Table 8. Band gap of some solids
Material	Eg (eV)
Cs2SnCl5.6Br0.4	3.87
Sn0.97Ni0.03O2	3.76
Cs2CdSn3Se8	2.16
Cs2SnBr4.25Cl1.75	3.33
Sn3Sb2	0
BaSnS2	2.4
Cs2SnCl2.57Br3.43	3.51
Ni3Sn4	0
SnO	0.7
TlGaSnSe4	1.95